| formula | unit cell, experimental |
|---|---|
| KFe3As4H2O16 (C2/c) | 12.94 Å³ per atom |
| Fe0.3Ni0.7 (Fm-3m) | a = 3.559 Å |
| YPaO4 (Fm-3m) | a = 5.361 Å |
| SnI4 (Pa-3) | a = 12.23 Å, 45.73 Å³ per atom |
| K2S2O7 (C2/c) | 14.95 Å³ per atom |
| MoH12C2S4N2 (Pnma, 170 K) | a = 9.519 Å, b = 6.942 Å, c = 15.704 Å, 12.35 Å³ per atom |
| H2Pb4CCl6O4 (P21/m) | 18.94 Å³ per atom |
| In2Pt (Fm-3m, polycrystal) | a = 6.37 Å |
| NaScGe2O6 (C2/c, 293 K) | 12.38 Å³ per atom |
| Mo0.809Zr0.034B2 (P6/mmm) | a = 3.045 Å, c = 3.159 Å |
| PbMo0.84W0.16O4 (I41/a) | a = 5.434 Å, c = 12.106 Å |
| Ni3Mn (Pm-3m, 295 K) | a = 3.59 Å |
| Ag5SbS4 (Cmc21) | a = 7.833 Å, b = 12.458 Å, c = 8.527 Å, 20.80 Å³ per atom |
| Pr5C2Cl9 (P-1) | 23.61 Å³ per atom |
| Na3CuPCO7 (P21/m, 300 K) | 11.52 Å³ per atom |
| Ba3GeI2 (Fddd) | b = 14.082 Å |